[measured] K7P6H2NO22 (P1): unit cell = 14.69 Å³ per atom
[measured] Ca2In (Pnma): unit cell = a = 7.275 Å, b = 5.371 Å, c = 9.99 Å, 32.53 Å³ per atom
[measured] Ba0.825K0.175Fe2As2 (Fmmm, 1.7 K): unit cell = a = 5.584 Å, b = 5.549 Å, c = 13.056 Å
[measured] CaV3O7 (Pnma, 287 K): unit cell = a = 10.444 Å, b = 10.368 Å, c = 5.293 Å, 13.03 Å³ per atom